| Crystal | Eg (eV) |
|---|---|
| Cd2Os2O7 | 0.08 |
| CuTa2O6 | 2.4 |
| Sr2InSbO6 | 4.2 |
| Sr2IrO4 | 0.62 |
| CeScO3 | 2.91 |
| Pb5(VO4)3Cl | 2.99 |
| Bi2Pd(SeO3)4 | 2.06 |
| MgCu2O3 | 1.0 |
| Sr2NiTeO6 | 3.71 |
| Ag2CrO4 | 1.8 |